Ba₂YTaO₆ ($E_g$ = 4.6 eV) is a wide-gap material. How wide is the bandgap in Y₃Ga₅O₁₂? It's about 6.6 eV.